- Ba(CuAs)2 (I4/mmm): Cu-rich edge of the BaCu2As2-BaNi2As2 miscibility gap, as the Cu fraction x in Ba(Ni1-xCux)2As2: Ni replaces only about 6% of the Cu in BaCu2As2, and growths aimed between x = 0.485 and 0.939 phase-separated (crystals cooled from 1000-1150 C). This is a solubility limit, not a measured mixing enthalpy: value (measured) 0.939 Cu fraction x in Ba(Ni1-xCux)2As2